Laboratory data

| composition | value [A], experimental |
|---|---|
| P (R-3m, 295 K): Hexagonal in-plane lattice constant a of A7 phosphorus under 10.0 GPa of pressure at room temperature, measured on compression (smaller than the 3.434 A at 3.0 GPa) | 3.374 |
| LaCrO3 (Pnma, powder): Cr-(O,N) bond length to the axial (4-fold) anion site in LaCrO2.72N0.28 at room temperature, averaged over the O and N that share the site at random | 1.978 |
| FeSe2 (Pnnm): Lattice constant b (Pnnm) under 17.3 GPa at room temperature (5.787 A at ambient pressure) | 5.581 |
| BaTiO3 (Pm-3m, film, 48 nm): Out-of-plane cell length of the BaTiO3 layers in a (001) (BaTiO3)6/(SrTiO3)6 superlattice coherent with SrTiO3, taken from X-ray peaks with the SrTiO3 layers assumed to keep their bulk spacing (bulk tetragonal BaTiO3 has c = 4.038 A); grown at 0.30 A/pulse, and growth defects probably add to the expansion | 4.234 |